Eg(SnI₂(O₃F)₂) = 4.08 eV. Pd₂SnTm is a metal (Eg = 0 eV). Tl0.9In0.9Sn0.1Se2 is a semiconductor whose band gap is about 1.66 eV. Ga₂Sn₂S₅ possesses a band gap of about 2.14 eV. PbSnS₂ is known to have a band gap of about 1.05 eV. The band gap is 2.42 eV in CsSnBrCl₂, against 1.81 eV in Cs2Sn0.25Ti0.75Br6. SnSe₂ is known to have a band gap of 1.0 eV. LaRhSn is a metal (Eg = 0 eV). Y₂Rh₃Sn₅ is metallic, so its band gap is 0 eV.